For FeGeU, the gap is zero.

What is the gap of UAu2Si2? It has none, as it is a metal.

UFe2Ge2 is a metallic conductor, and has no gap.

UIr3B2 has no gap: it is a metal.

The gap of UNi2Ga is 0 eV, as it is metallic.

UIr has no gap: it is a metal.